Table 1. Band gap of some solids
Material	E_g (eV)
ZrB	0
SiB3	2.0
CrB	0
B2Ir3Th	0
B12Sc	0
MgB7	1.9